Take the band gap of Sn₂SbSe₂I₃ to be 1.22 eV. What is the band gap of NiPSe₃? It is 1.2 eV. CuGaS1.5Se0.5 possesses a band gap of about 2.29 eV. The accepted value for the band gap of BiSeI is approximately 1.32 eV.